What is the band gap of Ba3Sn0.87Bi2.13Se8? It is 0.79 eV. The accepted value for the band gap of BaIrO3 is about 0.15 eV. Ba2GaSe4 exhibits a band gap of 1.63 eV. How wide is the band gap in BaZr0.5Sn0.5O3? It's 4.2 eV.